{"formula": "ZnO (P63mc, (001) face)", "source": "experimental", "nanoindentation hardness [GPa]": 7.1}
{"formula": "Ti0.90V0.10C (Fm-3m, load 0.006 N)", "source": "experimental", "nanoindentation hardness [GPa]": 31.2}